As measured, LiCa0.94Sr0.06Eu0.01MgSiN3 (C2/m, 293 K) is found to have a unit cell of a = 5.574 Å, b = 9.844 Å, c = 6.017 Å. CsLuNb6Cl18 (P-31c) was studied experimentally, and its unit cell equals a = 9.188 Å, c = 17.168 Å, 24.14 Å³ per atom. YbAg2 (Imma) was studied experimentally, and its unit cell equals a = 4.663 Å, b = 7.211 Å, c = 8.184 Å, 22.93 Å³ per atom. LaTiO3 (Pm-3m) was studied experimentally, and its unit cell equals a = 3.92 Å, 12.05 Å³ per atom. As measured, CuNi3N (Pm-3m, polycrystal) is found to have a unit cell of a = 3.742 Å. As measured, Sr3V2O8 (R-3m, powder) is found to have a unit cell of a = 5.621 Å, c = 20.1 Å. As measured, Na2UBr6 (P-3m1) is found to have a unit cell of a = 12.437 Å, c = 6.665 Å, 33.07 Å³ per atom. NaAuF6 (R-3, powder) was studied experimentally, and its unit cell equals a = 5.237 Å, c = 15.042 Å.